C18H19NO3 (P-1, 120 K) by measurement -> unit cell 9.37 Å³ per atom
Li6BiSb (Fm-3m) by measurement -> unit cell a = 6.645 Å
C12H12Cl4N2O2Pu (P-1, 100 K) by measurement -> unit cell 12.38 Å³ per atom
C24H56BiI9N4 (P-1, 290 K) by measurement -> unit cell a = 8.535 Å, b = 10.204 Å, c = 14.076 Å
YMnO3 (Pnma, ceramic, orthorhombic distorted perovskite, Pnma setting, 300 K) by measurement -> unit cell a = 5.857 Å
C4H3BrO2 (P21/c, 173 K) by measurement -> unit cell 11.89 Å³ per atom
BaH2O2 (P21/c, 150 K) by measurement -> unit cell 12.40 Å³ per atom
Li0.75Mn0.125TaO3 (R3c, 298 K) by measurement -> unit cell a = 5.183 Å, c = 13.758 Å
NaGaGe2O6 (C2/c, 293 K) by measurement -> unit cell 11.46 Å³ per atom
KFeSiO4 (Pna21, powder) by measurement -> unit cell b = 9.192 Å
Ce3NiGe2 (Pnma) by measurement -> unit cell a = 11.924 Å
Mg0.8Cu0.2Ti2O5 (Cmcm) by measurement -> unit cell a = 3.745 Å, b = 9.753 Å, c = 9.993 Å
H3C3O2 (P21, 173 K) by measurement -> unit cell 9.73 Å³ per atom
Gd4Co2Mg3 (P2/m) by measurement -> unit cell a = 7.54 Å, b = 3.741 Å, c = 8.225 Å
As3Pb5ClO9 (P63/m) by measurement -> unit cell a = 10.322 Å, c = 7.054 Å, 18.08 Å³ per atom
CaCO3 (Pnma) by measurement -> unit cell a = 5.748 Å, b = 4.965 Å, c = 7.964 Å, 11.36 Å³ per atom